Some typical values of the forbidden gap are 1.2 eV for Sb₂Se₃, 2.4 eV for CsCdCeSe₃, 1.87 eV for Pr₄Se₃O₄ and 2.9 eV for Cs₂HgSe₂.